Measured properties

compound	unit cell (measured)
C2H4O3N6 (P21/c, 293 K)	10.07 Å³ per atom
SrH2C2O5 (P-1, 300 K)	12.10 Å³ per atom
Ba9Cu7Cl2O15 (P6/mmm)	a = 11.257 Å, c = 5.853 Å, 19.46 Å³ per atom
RbMnCuSe2 (I4/mmm)	a = 4.128 Å